RbSb
Bandgap: 0.88 eV

RbTaGeS₅
Bandgap: 1.92 eV

RbBiGeS₄
Bandgap: 2.23 eV

RbSnAsS₅
Bandgap: 2.07 eV

Rb₂Te
Bandgap: 3.3 eV

Rb₂InP₂S₇
Bandgap: 3.23 eV